LaErS₃ is a semiconductor. Its band gap is 1.6 eV. La₃WO₆Cl₃ possesses a band gap of 3.84 eV. LaGa₂ is a metal, with no band gap. LaCuGa₃ has no band gap: it is a metal. The accepted value for the band gap of CdLa₂S₄ is about 2.6 eV. LaSi₂ has no band gap: it is a metal.